Table 3. Band gap of some solids
Material	E_g (eV)
rhenium sulfide selenide (ReSeS)	1.39
LiIn2CuSe4	1.5
TlInGe2Se6	2.38
Cu2CdGeS1.6Se2.4	1.61